Consider SrPd₃O₄, which has a band gap of 0.22 eV. Cesium vanadium trioxide (CsVO₃) is a wide-gap material. Its band gap is 3.1 eV. Going from sodium niobium oxide to SrSi₂O₂N₂, the band gap rises from 3.4 eV to 5.88 eV. The band gap in Al₄SiO₈ amounts to 7.7 eV. La₅Ti₂CuS₅O₇ is a semiconductor whose band gap is about 1.9 eV.